Eg(Cu3NbS3.4Se0.6) = 2.44 eV.

Take the band gap of CaNbO₂N to be approximately 2.0 eV.

GaNb₄Se₈ possesses a band gap of around 0.12 eV.

NbP has a band gap of 0 eV. It is a metal.

The band gap of NbAs₂ is 0 eV, as it is metallic.

YNbO₄'s band gap is around 4.4 eV.